The valence and conduction bands of Ge0.825Sn0.175 are separated by 0.38 eV.

Hf3Ge2 has no gap: it is a metal.